Table 9. Band gap of some solids
Material	Eg (eV)
Y3Si5N9O	4.0
cadmium metasilicate (CdSiO3)	5.1
Li2BaSiSe4	2.47
titanium monosilicide (TiSi)	0